Pt has a band gap of 0 eV. It is a metal.

For Pt3In2, the band gap is zero.